| Crystal | Gap (eV) |
|---|---|
| Ba1.812H2.618Br | 3.1 |
| Cs4HgSe4HO0.5 | 1.7 |
| C4H10N2O4 | 5.1 |
| Mn3As2H26S8N10 | 2.46 |
| H2 | 15.0 |
| yttrium(III) hydride | 2.45 |
| C14H10 | 3.9 |
| C26H16 | 1.4 |
| C18H42Bi2I9N3 | 2.02 |
| lanthanum trihydride (LaH3) | 1.87 |